Table 4. Forbidden gap of some solids
Material	$E_g$ (eV)
Rb2Au2I6	1.11
CsAu(IO3)4	2.6
bismuth oxyiodide	1.79
Cs5Cu3Cl6I2	3.74